Some typical values of the band gap are 3.28 eV for dysprosium chromite (DyCrO3), 4.43 eV for barium molybdate (BaMoO4), 3.9 eV for Ba5Ta4O15, 2.75 eV for Bi2GaNbO7, 4.9 eV for gadolinium stannate (Gd2Sn2O7) and 3.9 eV for KPb2C2O6F.